Table 9. Band gap of some solids
Material	$E_g$ (eV)
BaRh2	0
BaO	4.0
BaNb2P2O11	3.55
Li2BaSnS4	3.07